Experimental results

CaSi2(BO4)2 (Pnma) by measurement -> highest zone-centre phonon 1175 cm⁻¹
As4S4 (P21/c, powder, realgar, monoclinic) by measurement -> highest zone-centre phonon 373 cm⁻¹
Ca(FeO2)2 (Pnma, 20 K) by measurement -> highest zone-centre phonon 661 cm⁻¹
Mg(OH)2 (P-3m1, powder, brucite) by measurement -> highest zone-centre phonon 3696 cm⁻¹
KHF2 (I4/mcm) by measurement -> highest zone-centre phonon 1450 cm⁻¹
GdBiPt (F-43m) by measurement -> highest zone-centre phonon 140 cm⁻¹
TiSnO3 (R-3, powder, 300 K) by measurement -> highest zone-centre phonon 706 cm⁻¹
Fe3O4 (Fd-3m, cubic spinel (above Verwey transition), 150 K) by measurement -> highest zone-centre phonon 670 cm⁻¹
In0.6Ga0.4As (F-43m) by measurement -> highest zone-centre phonon 255 cm⁻¹
CsI3 (Pnma) by measurement -> highest zone-centre phonon 149 cm⁻¹
PbClOH (Pnma) by measurement -> highest zone-centre phonon 3506 cm⁻¹
Bi2Se3 (R-3m, rhombohedral tetradymite, 10 K) by measurement -> highest zone-centre phonon 178.2 cm⁻¹
Ba3Co(CN)3 (P63/m) by measurement -> highest zone-centre phonon 1696 cm⁻¹
YbC6 (P63/mmc, stage-1 graphite intercalation compound, 300 K) by measurement -> highest zone-centre phonon 1515 cm⁻¹
CsO2 (I4/mmm, powder, 295 K) by measurement -> highest zone-centre phonon 1134 cm⁻¹
CaSO4 (Cmcm) by measurement -> highest zone-centre phonon 1160 cm⁻¹
Li4GeO4 (Cmcm, powder) by measurement -> highest zone-centre phonon 763 cm⁻¹
GaAs (F-43m, polycrystal, 295 K) by measurement -> highest zone-centre phonon 269.1 cm⁻¹
Cs2AgBiBr6 (Fm-3m, by Raman spectroscopy, on a single crystal) by measurement -> highest zone-centre phonon 177 cm⁻¹
PdO (P42/mmc) by measurement -> highest zone-centre phonon 651 cm⁻¹
Cs2TeCl6 (Fm-3m) by measurement -> highest zone-centre phonon 289 cm⁻¹
YH1.92 (Fm-3m) by measurement -> highest zone-centre phonon 1140 cm⁻¹
Si0.55Ge0.45 (Fd-3m) by measurement -> highest zone-centre phonon 490 cm⁻¹
Cs2PdC2 (P-3m1, powder) by measurement -> highest zone-centre phonon 1841 cm⁻¹